Measured properties

As measured, Ti2AlC (P63/mmc, 300 K) is found to have a bulk modulus of 140 GPa.

CsCaCl3 (Pm-3m, powder, cubic perovskite, 290 K) was studied experimentally, and its bulk modulus equals 25 GPa.

Sn (I41/amd, beta-Sn, body-centred tetragonal, 300 K) was studied experimentally, and its bulk modulus equals 55 GPa.

As measured, CaMg(CO3)2 (R-3) is found to have a bulk modulus of 94 GPa.

Sn0.8Ge0.2Te (Fm-3m) was studied experimentally, and its bulk modulus equals 37 GPa.

As measured, TmPO4 (I41/amd, powder, zircon) is found to have a bulk modulus of 135 GPa.

FeOCl (Pmmn, FeOCl type, 6 K) was studied experimentally, and its bulk modulus equals 45 GPa.

As measured, Ni2Mo3C0.52N0.48 (P4132, powder, cubic, 300 K) is found to have a bulk modulus of 344 GPa.

As measured, Ba0.667La0.333FeO2.833 (Pm-3m) is found to have a bulk modulus of 150 GPa.

BaTe (Fm-3m) was studied experimentally, and its bulk modulus equals 29 GPa.

As measured, GePbO3 (Pm-3m, powder) is found to have a bulk modulus of 196 GPa.

As measured, MnRhP (P-62m) is found to have a bulk modulus of 214 GPa.

NaZnF3 (Pnma, powder) was studied experimentally, and its bulk modulus equals 65 GPa.

Ti0.706V0.294 (Im-3m, 298 K) was studied experimentally, and its bulk modulus equals 113 GPa.

KF (Fm-3m) was studied experimentally, and its bulk modulus equals 32 GPa.

As measured, TiN (Fm-3m, film) is found to have a bulk modulus of 318 GPa.